Sr4V2(Se2O7)3 is known to have a band gap of 2.66 eV. How wide is the band gap in Sr(ZnSb)2? It's 0.27 eV.